Laboratory data

Measurements on La2AlNi9 (P6/mmm, 0 K) yield a shear modulus of 57.87 GPa.

By experiment, one obtains for ZnFe2O4 (Fd-3m) a shear modulus of 62.5 GPa.

Measurements on BaF2 (Fm-3m, 298 K) yield a shear modulus of 25.5 GPa.

Measurements on Ca0.983Sr0.017CO3 (Pnma) yield a shear modulus of 35.8 GPa.

By experiment, one obtains for PbTe (Fm-3m) a shear modulus of 23.1 GPa.

Measurements on BeO (P63mc) yield a shear modulus of 168 GPa.

By experiment, one obtains for Mg2SiO4 (Fd-3m) a shear modulus of 120 GPa.

By experiment, one obtains for NbN (P63/mmc, ceramic, hexagonal epsilon, 300 K) a shear modulus of 201 GPa.

By experiment, one obtains for B4C (R-3m, ceramic, rhombohedral boron carbide, 300 K) a shear modulus of 195.7 GPa.

By experiment, one obtains for Ti2SC (P63/mmc, ceramic, hexagonal 211 MAX phase, 300 K) a shear modulus of 125 GPa.

Measurements on Fe2SiO4 (Pnma, 295 K) yield a shear modulus of 50.7 GPa.

Measurements on BaO (Fm-3m) yield a shear modulus of 35.4 GPa.